Values from experiment

Experiment gives Na3WN3 (Cc) a formation enthalpy of -358.7 kJ/mol.

Experiments find that YTaO4 (P2/c, powder, M' monoclinic, 298 K) has a formation enthalpy of -2067 kJ/mol.

Experiments find that ScRh (Pm-3m, powder) has a formation enthalpy of -189 kJ/mol.

Experiment gives TmPt (Pnma, powder) a formation enthalpy of -242 kJ/mol.